For LaCd3P3, the band gap is approximately 0.73 eV.

Consider RuPAs, which has a band gap of 0.8 eV.